Table 9. Bandgap of some solids
Material	E_g (eV)
Sr₃GeOSe₄	3.52
TiOBr	1.65
RbMoO₃(IO₃)	3.1
Ti0.95Zr0.05O2	2.81